SmRuAsO (P4/nmm) by measurement -> unit cell a = 4.05 Å
MgB2 (P6/mmm, hexagonal AlB2-type) by measurement -> unit cell a = 3.085 Å, c = 3.518 Å
LiScP2S6 (C2/c) by measurement -> unit cell a = 6.933 Å, b = 10.754 Å, c = 11.694 Å
Cs2In3 (I4/mmm) by measurement -> unit cell a = 6.91 Å, c = 16.512 Å
Cu2Mo3Se4 (P-1, 173 K) by measurement -> unit cell 18.30 Å³ per atom
N2H16SiC6F4 (P21, 120 K) by measurement -> unit cell 8.25 Å³ per atom
ScSiAu (P-6m2) by measurement -> unit cell a = 4.212 Å, c = 6.803 Å, 17.42 Å³ per atom
Ba5Si8O21 (C2/c) by measurement -> unit cell 15.52 Å³ per atom
TiZn16 (Cmcm) by measurement -> unit cell a = 7.72 Å, b = 11.449 Å, c = 11.755 Å, 15.28 Å³ per atom
BaMg4Ge3 (P4/mmm) by measurement -> unit cell a = 4.633 Å
TbNiAl3 (Pnma, polycrystal) by measurement -> unit cell a = 8.148 Å
C6H10Br2N2Pt (P21/c, 190 K) by measurement -> unit cell a = 10.037 Å, b = 9.073 Å, c = 11.49 Å
Ta2Mn3Ga (P63/mmc) by measurement -> unit cell a = 4.966 Å
LiAlSiO4 (P6422, 296 K) by measurement -> unit cell a = 10.497 Å, c = 11.2 Å, 12.72 Å³ per atom
ScPt (Pm-3m) by measurement -> unit cell a = 3.268 Å, 17.45 Å³ per atom
H6C3O2 (Pnma, 110 K) by measurement -> unit cell a = 5.465 Å, b = 6.41 Å, c = 10.984 Å, 8.74 Å³ per atom
Ca0.9983Gd0.0017F2.0017 (Fm-3m, 295 K) by measurement -> unit cell a = 5.463 Å
Tm2O2Se (P-3m1, 100 K) by measurement -> unit cell c = 6.709 Å
C5H6O2 (P21/c, 163 K) by measurement -> unit cell a = 9.1 Å
C6H8N2O2 (P21/c, 173 K) by measurement -> unit cell a = 3.997 Å, b = 8.918 Å, c = 8.925 Å
InPH2O5 (P-1) by measurement -> unit cell 10.28 Å³ per atom
YbB12 (Fm-3m, powder, cubic dodecaboride, NaCl-type arrangement of Yb and B12, 300 K) by measurement -> unit cell a = 7.468 Å
AgFeO2 (R-3m, powder, 3R delafossite, hexagonal setting, 300 K) by measurement -> unit cell a = 3.039 Å, c = 18.584 Å
MgFeBO4 (Pnma, orthorhombic warwickite, 296 K) by measurement -> unit cell a = 9.28 Å, b = 9.422 Å, c = 3.115 Å